Pm is metallic, so its band gap is 0 eV.

Cesium palladium(IV) bromide exhibits a band gap of 1.6 eV.

The band gap of Pd₁₇Se₁₅ is 0 eV, as it is metallic.

For CaPd₂Ge₂, the band gap is zero.

How wide is the band gap in palladium disulfide? It's 0.7 eV.

Ce₃PdIn₁₁ has a band gap of 0 eV. It is a metal.